How wide is the band gap in CsPbBr2Cl? It's 2.57 eV. Cs3Bi2Br4.44I4.56 (E_g = 2.13 eV) is a semiconductor. With a band gap of around 2.0 eV, Cs4GeP4Se12 is a semiconductor. What is the band gap of CsAgPSe3? It is around 2.55 eV. SrCsFe4As4 is a metal (E_g = 0 eV). Cesium tellurium iodide possesses a band gap of around 1.5 eV. Caesium antimony chloride is characterized by a band gap of approximately 3.0 eV. The band gap in chromium niobate amounts to approximately 2.39 eV. The band gap of lanthanum chromium oxide is 3.21 eV. What is the band gap of K2Cr3As3? It has none, as it is a metal.